PbTe0.6Se0.35S0.05
Band gap: 0.31 eV

Pb0.85Sn0.15Te
Band gap: 0.11 eV